What is the bandgap of La₃NbO₇? It is 3.9 eV.

LaSeF (P4/nmm) is a semiconductor with a bandgap of 2.2 eV.